The valence and conduction bands of NaV2O5 are separated by around 0.9 eV.

Take the band gap of dysprosium vanadate to be approximately 3.72 eV.

Take the band gap of ScV0.1P0.9O4 to be 4.24 eV.

What is the band gap of V3B2? It has none, as it is a metal.

It takes 2.24 eV to lift an electron across the band gap of vanadia (V2O5).

$E_g$(PbVO3Cl) = 2.25 eV.

Vanadium(IV) carbide (VC) has a band gap of 0 eV. It is a metal.

With a band gap of 3.8 eV, Rb2LiVO4 is a wide-gap material.

TlV6S8 has a band gap of 0 eV. It is a metal.

The band gap of V3Sb2 is 0 eV, as it is metallic.